- Li2CdPb (Fm-3m): unit cell (measured) a = 6.69 Å, 18.71 Å³ per atom
- FeSn2 (I4/mcm): unit cell (measured) a = 6.539 Å, c = 5.325 Å, 18.97 Å³ per atom